Take the band gap of NaIn0.9Fe0.1O2 to be around 2.8 eV.

The valence and conduction bands of Fe2SiSe4 are separated by 0.66 eV.

Ba2SnS3F2's band gap is approximately 3.21 eV.

What is the band gap of Pb2TiOF(SeO3)2Cl? It is around 3.34 eV.